Table 2. Energy gap of some solids
Material	$E_g$ (eV)
SbI3(S8)3	2.52
AgH3C4IN	2.92
antimony(III) iodide (SbI3)	2.3
Cs2PbI2Cl2	3.04
Pb5S2I6	1.8
rubidium iodide (RbI)	6.1
Cs2TiBr2I4	1.04
Ce3I(SiS4)2	2.92
Cs2SnI5.28Cl0.72	1.38
RbAu(IO3)4	2.5